SnZrSe3 has a 1.07 eV band gap.

The valence and conduction bands of CsInSe2 are separated by approximately 2.81 eV.

NaSbSe2 is a semiconductor with a band gap of 1.3 eV.

CuIn2Se3.5 is a semiconductor. Its band gap is 1.22 eV.

Mg2GeSe4 has a 2.02 eV band gap.

AgMo6Se8 is a metal (Eg = 0 eV).